The band gap is 2.5 eV for Ag2ZnGeS4, 3.76 eV for Cu6Ge6O24H12, 1.95 eV for Cu1.92Zn0.98Ge0.18Si0.85Se4, 3.5 eV for Sr2MnGe2O7, 2.49 eV for Cs2CdGe3Se8 and 3.51 eV for Li2Ga2GeS6.